Ge10Lu5Rh4
Band gap: 0 eV

HfRh3
Band gap: 0 eV

RhMo
Band gap: 0 eV

rhodium monophosphide
Band gap: 0 eV

Nb3Rh
Band gap: 0 eV

RhTa
Band gap: 0 eV